Table 3. Band gap of some solids
Material	Eg (eV)
NiCl₂	4.7
NiCr₂O₄	1.8
LuNi₂B₂C	0
DyNi₂B₂C	0
TmNiSb	0.26
Lu₂NiMnO₆	1.56
BaNi₂As₂	0
Ni₃Sn	0
Sr₂NiTeO₆	3.71
CaNi₂	0